Laboratory data

PbCl2 (Pnma, powder): Pressure at which the gradual, isosymmetric transition of PbCl2 from the cotunnite (ninefold) to the Co2Si (tenfold) structure begins on compression at room temperature; it is complete by 35 GPa by measurement -> value 17 GPa
CaF2 (Fm-3m, powder, 295 K): Pressure at which fluorite CaF2 begins to transform to the cotunnite-type (Pnma) phase on compression at room temperature in helium (the two phases coexist up to 12.5 GPa) by measurement -> value 7.5 GPa
Cs2AgBiBr6 (Fm-3m): Approximate pressure up to which the measured band gap narrows on compression from ambient pressure, with the crystal still cubic (the size of the narrowing is not given) by measurement -> value 3 GPa
ZnO (P63mc, powder, wurtzite to rocksalt, 300 K): onset of wurtzite-to-rocksalt transition on increasing pressure; phases coexist up to 16.75 GPa by measurement -> value 10.1 GPa
MgGeO3 (R-3): Polyhedral bulk modulus of the GeO6 octahedron in ilmenite-type MgGeO3, -V dP/dV of the octahedral volume (positive: the octahedron shrinks under pressure), below about 10 GPa, by Yamanaka et al. 2005 by measurement -> value 268 GPa
LaAlO3 (Pm-3m, powder): Approximate pressure above which LaAlO3 is cubic: compression removes the octahedral tilts of the rhombohedral phase in a soft-mode transition by measurement -> value 14 GPa
P (R-3m, powder, 295 K): Bulk modulus K0 of A7 phosphorus, extrapolated to zero pressure from its volume under hydrostatic pressures of 5 to 10.5 GPa at room temperature (fitted with K0' = 2.4 and V0 = 15.92 A^3 per atom) by measurement -> value 64.8 GPa
InSe (R3m, 3-layer polytype): Approximate hydrostatic pressure at which the fundamental gap changes from direct to indirect, as a ring-shaped secondary valence-band maximum rises above the maximum at Z by measurement -> value 2 GPa
Sr(FeAs)2 (I4/mmm, powder, 295 K): Bulk modulus, extrapolated to zero pressure, of collapsed tetragonal SrFe2As2, from a Birch-Murnaghan fit to the fall of cell volume between 11 and 19.5 GPa at room temperature (V0 = 180.8 A^3, B' = 2.51) by measurement -> value 89.57 GPa
SrCu2O3 (Cmmm, powder): Applied pressure at which the flat Cu2O3 ladder planes of SrCu2O3 are found to have buckled along the rungs into a CaCu2O3-type structure (an upper bound on the transition pressure; the onset may be lower) by measurement -> value 3.4 GPa
BiTeI (Pnma, orthorhombic Pnma to tetragonal P4/nmm): structural transition Pnma to P4/nmm by measurement -> value 18.9 GPa
LaMnO3 (Pnma, powder, distorted perovskite, 300 K): insulator-to-metal transition, earlier experiment by measurement -> value 32 GPa
ZnSe (P63mc): Elastic constant c44, in cubic axes, of ZnSe in the zinc-blende form instead of wurtzite (the zinc-blende value itself, not a difference) by measurement -> value 40.6 GPa
AlN (Fm-3m, powder): Pressure at which wurtzite AlN begins to turn into rocksalt AlN on compression at room temperature (1993 study, complete near 20 GPa); a kinetic barrier puts this onset above the equilibrium pressure by measurement -> value 14 GPa
VB2 (P6/mmm): Fall of VB2's cell volume under pressure, given as the zero-pressure bulk modulus B0 = -V dP/dV fitted to the compression curve with B' fixed at 4.0 (positive: the volume shrinks as pressure rises) by measurement -> value 262 GPa
Fe3Pt (Pm-3m): Pressure above which the ferromagnetic state of ordered Fe72.8Pt27.2 (Pt-rich Fe3Pt) vanishes, the Curie temperature falling with rising pressure; measured between 4.2 and 430 K by measurement -> value 6.5 GPa
GeBi4Te7 (P-3m1): Pressure above which the lowest observed Raman mode (62 cm-1 at 1.2 GPa) can no longer be resolved while the other two keep stiffening, possibly marking a structural transition by measurement -> value 8.3 GPa
GeTe (Fm-3m, powder): Pressure at which rocksalt GeTe begins to transform to the orthorhombic Pnma phase (GeTe-III, beta-GeSe type) on compression; the two phases still coexist at 21 GPa by measurement -> value 13.9 GPa
LaSe (Fm-3m, powder): Zero-pressure bulk modulus, B0 = -V dP/dV, of rock-salt LaSe from the decrease of its volume under applied pressure; uncertainty 2 GPa by measurement -> value 74 GPa
CO2 (Pa-3): Pressure above which P42/mnm CO2 (phase II) was observed to form on heating above 500 K; reached from Pa-3 dry ice by way of the Cmca phase III, so an observed formation threshold and not an equilibrium Pa-3 to P42/mnm boundary by measurement -> value 16 GPa
SiO2 (P3221): Elastic constant C66 of SiO2 in the alpha-cristobalite (P41212) structure instead of quartz (P3221), at room temperature; the value itself, not a difference by measurement -> value 25.7 GPa
PbF2 (Pnma, powder, cotunnite to Co2Si-type, 300 K): completion of continuous isosymmetric cotunnite to Co2Si-type transition by measurement -> value 22 GPa
InAs (F-43m, 300 K): onset of the polymorphic transition under compression by measurement -> value 6.5 GPa
Cd2Re2O7 (Fd-3m, cubic pyrochlore to rhombohedral, 300 K): cubic-rhombohedral transition with metal-nonmetal transition by measurement -> value 14 GPa